How wide is the gap in lanthanum sulfofluoride? It's 2.8 eV.

The valence and conduction bands of Ba₂SnSe₃F₂ are separated by around 2.49 eV.

The conduction band of LaFS0.51Se0.49 lies around 2.35 eV above its valence band.

Sr₂SnS₃F₂ has a 3.06 eV gap.